Laboratory data

Au0.25Pd0.75Te2 (P-3m1, calorimetric) by measurement -> Debye temperature 199 K
BaNiS2 (P4/nmm, tetragonal layered, edge-sharing NiS5 pyramids, calorimetric) by measurement -> Debye temperature 311 K
CoSbS (Pbca, orthorhombic Pbca, calorimetric) by measurement -> Debye temperature 426 K
LuNi4P2 (P42/mnm, polycrystal, calorimetric) by measurement -> Debye temperature 420.5 K
Ho (P63/mmc) by measurement -> Debye temperature 190 K
Kr (Fm-3m) by measurement -> Debye temperature 71.9 K
LaSn3 (Pm-3m, calorimetric) by measurement -> Debye temperature 205 K
Bi3Ni (Pnma, ceramic, orthorhombic, calorimetric) by measurement -> Debye temperature 127.8 K
HfIrSi (Pnma, polycrystal, calorimetric) by measurement -> Debye temperature 325 K
Mg3Al2Si3O12 (Ia-3d, elastic) by measurement -> Debye temperature 789 K
YNi4B (P6/mmm, calorimetric) by measurement -> Debye temperature 458 K
RbMnF3 (Pm-3m, elastic) by measurement -> Debye temperature 386 K
CaFe4As3 (Pnma, orthorhombic, calorimetric) by measurement -> Debye temperature 312 K
SnGa6Te10 (P3221, polycrystal, 97% dense, elastic) by measurement -> Debye temperature 170.7 K
CaPtAs (I41md, ceramic, tetragonal noncentrosymmetric CaPtAs type, calorimetric) by measurement -> Debye temperature 237 K
EuTe (Fm-3m, elastic) by measurement -> Debye temperature 189 K
SrSm2Al2O7 (I4/mmm, 94.8% dense, elastic) by measurement -> Debye temperature 598 K
Nb0.25Mo0.75B2 (P6/mmm, calorimetric) by measurement -> Debye temperature 710 K
LaRhAl4Si2 (P4/mmm, calorimetric) by measurement -> Debye temperature 391 K
ThIr2 (Fd-3m, calorimetric) by measurement -> Debye temperature 230 K
MnAlCu2 (Fm-3m, elastic, 300 K) by measurement -> Debye temperature 376 K
Na (Im-3m, roughly, from the low-temperature heat capacity, on a sample partly transformed to the h.c.p. phase) by measurement -> Debye temperature 152 K
YB6 (Pm-3m, CaB6-type cubic, calorimetric) by measurement -> Debye temperature 706 K
CaSb2 (P21/m, ceramic, monoclinic CaSb2 type, calorimetric) by measurement -> Debye temperature 221.5 K